ZrGeTe4 possesses a bandgap of 0.5 eV. The bandgap of ZrW2O8 is about 4.0 eV. The bandgap of Zr3Au is 0 eV, as it is metallic. Zr0.2Ti0.8S3 is characterized by a bandgap of about 1.19 eV. RhZr has no bandgap: it is a metal. BaHf0.176Zr0.824S3 has a bandgap of 1.88 eV.